Sr18Ge9O5S31
Band gap: 3.61 eV

GdCrO3
Band gap: 3.21 eV